Values from experiment

| composition | highest zone-centre phonon [cm⁻¹], experimental |
|---|---|
| HgWO4 (C2/c, powder) | 924 |
| Cl (Cmce) | 539 |